The conduction band of beryllium telluride lies around 2.8 eV above its valence band. The conduction band of Bi2Te2.1Se0.9 lies around 0.33 eV above its valence band.